Some typical values of the bandgap are 2.4 eV for K₂Hg₃Sn₂S₈, 1.2 eV for RuAsS, 2.29 eV for ZnIn₂S₄ (hexagonal), 3.18 eV for Lu₂S₃, 2.73 eV for InGaS₃, 1.95 eV for SnS1.76Se0.24, 1.23 eV for KBiS₂ (alloy), 1.68 eV for Ag₂PbGeS₄, 0.5 eV for LaBiSSeO and 0.32 eV for PbTe0.55Se0.35S0.1.